Band-gap energy
- NaBi(WO4)2: 3.47 eV
- BiYWO6: 2.71 eV